| Compound | Energy gap (eV) |
|---|---|
| CdGa2S4 | 3.44 |
| CuGaSnSe4 | 1.42 |
| LuGa3 | 0 |
| Zn3GaInS6 | 3.26 |